Band gap
- Zn0.07Ga0.93N0.93O0.07: 2.89 eV
- ZnTiO₃: 3.1 eV
- Ag0.25Zn0.75: 0 eV
- IrZn₂: 0 eV
- Ba₂La₂Zn(WO₆)₂: 3.75 eV
- K₃Rb₃Zn₄Sn₃Se₁₃: 2.6 eV
- V₂Zn₃O₈: 2.96 eV
- Zn₅CdSe₆: 2.43 eV
- Zn₃Pb₃TeV₂O₁₄: 3.68 eV
- SrZnSnS₄: 2.83 eV